The conduction band of GaNb4Se8 lies around 0.12 eV above its valence band.

For Ga0.51In0.49P, Eg = 1.9 eV.

AgGaTe2 has a band gap of approximately 1.32 eV.

How wide is the band gap in In0.99Ga0.01As? It's 0.41 eV.